Reported measurements

Measurements on Sr5Mn5O13 (P4/m, 293 K) yield a unit cell of a = 8.615 Å, c = 3.81 Å, 12.29 Å³ per atom.
Measurements on Cs2NaLuBr6 (Fm-3m) yield a unit cell of a = 11.23 Å.
Measurements on Sr4Al6SO16 (Pcc2) yield a unit cell of a = 13.323 Å, b = 13.324 Å, c = 9.379 Å, 15.42 Å³ per atom.
Measurements on BaSc2O4 (C2/c) yield a unit cell of 14.05 Å³ per atom.
By experiment, one obtains for KC3O4N5 (P21/c, 170 K) a unit cell of 12.64 Å³ per atom.
By experiment, one obtains for C20H10Br2F12P2Pd (P-1, 293 K) a unit cell of 13.60 Å³ per atom.
Measurements on Sm0.48Nd0.52ScO3 (Pnma, orthorhombic perovskite, Pnma setting) yield a unit cell of a = 5.769 Å, b = 7.984 Å, c = 5.554 Å.
Measurements on Li2PNO2 (Cmc21, powder) yield a unit cell of a = 9.069 Å, b = 5.4 Å, c = 4.686 Å.
Measurements on Ba6Li2Pb3P12O40 (P-1, 293 K) yield a unit cell of a = 7.529 Å, b = 7.825 Å, c = 15.726 Å.
By experiment, one obtains for CeRhC2 (P43) a unit cell of a = 3.925 Å, c = 15.26 Å, 14.69 Å³ per atom.
Measurements on Na2MgSn (P63/mmc, 293 K) yield a unit cell of a = 5.049 Å, c = 10.095 Å, 27.85 Å³ per atom.
By experiment, one obtains for Cs2WI6 (Fm-3m, 296 K) a unit cell of a = 11.424 Å.
By experiment, one obtains for Ba5Al5Sn (P-6m2) a unit cell of a = 6.051 Å, c = 11.09 Å.
By experiment, one obtains for NbH16C6NCl6 (P21/c, 100 K) a unit cell of 12.63 Å³ per atom.
By experiment, one obtains for C5H2S2 (C2221, 293 K) a unit cell of a = 4.776 Å, b = 13.918 Å, c = 14.7 Å, 13.57 Å³ per atom.
By experiment, one obtains for Bi1.98Ta0.02Se3 (R-3m, 300 K) a unit cell of a = 4.14 Å, c = 28.641 Å.